Measured properties

Measurements on Dy (P63/mmc, in the basal plane, 295 K) yield a resistivity of 111 μΩ cm.

By experiment, one obtains for V5Ge3 (I4/mcm, polycrystal, 293 K) a resistivity of 210 μΩ cm.

By experiment, one obtains for PrNi2B2C (I4/mmm, in the basal plane, 295 K) a resistivity of 33 μΩ cm.

Measurements on LuBi (Fm-3m, 300 K) yield a resistivity of 21.6 μΩ cm.